Experimental results

compound	optical gap (measured) [eV]
Zn3N2 (Ia-3, film, cubic anti-bixbyite, optical transmittance and reflectance)	1.32
Cs2ZrCl6 (Fm-3m, nanostructure, UV-visible absorption onset)	4.77
Ti0.955Ta0.045O2 (I41/amd, film, transmittance and reflectance)	3.48
WS2 (P63/mmc, nanostructure, 1 layer, room-temperature photoluminescence)	1.98
CuGeO3 (Pmma, roughly, at an unstated temperature, from the absorption edge)	3.5
Ca0.999Eu0.001MgSi2O6 (C2/c, host exciton peak in synchrotron VUV luminescence excitation, 10 K)	7.9
KCeSiS4 (P21/m, powder, diffuse reflectance)	2.68
V2O5 (Pmmn, film, UV-visible absorption)	2.32
MoSe2 (P63/mmc, monolayer, optical measurement)	1.6
K2Hg3Ge2S8 (Aea2, at an unstated temperature)	2.64
TiIrSb (F-43m, diffuse reflectance)	2.4
ZnSe (F-43m, nanostructure, 0.91 nm, (110) face, Photocurrent (IPCE) onset)	3.5
CsAu (Pm-3m, film, optical absorption edge, 298 K)	2.52
BN0.9758S0.0242 (P-6m2, film, UV-vis absorption edge)	5.79
CdO (Fm-3m, film, Transmission and reflection)	2.5
SiHO0.14 (P-3m1, diffuse reflectance)	2.47
Cs3Bi2Br9 (P-3m1, powder, diffuse reflectance)	2.66
Cs4PbCl6 (R-3c, optical absorption)	4.37
Al0.37In0.63N (P63mc, wurtzite, optical absorption edge)	2.1
Mo0.82W0.18S0.28Se1.72 (P-6m2, 1 layer, room-temperature photoluminescence peak)	1.58
Ca2Os2O7 (Imma, roughly, a direct gap, at 20 K, by linear extrapolation of optical conductivity, on a polycrystal)	0.24
CoSbS (Pbca, roughly, below 200 K, by extrapolating the optical absorption edge, on a single crystal)	0.62
MoSe2 (P63/mmc, monolayer, photoluminescence, 12 K)	1.64
SnO2 (P42/mnm, nanostructure, tetragonal (rutile), UV-visible absorption)	3.79